Table 5. Bandgap of some solids
Material	E_g (eV)
TaFeSb	0.53
YTaO4	5.1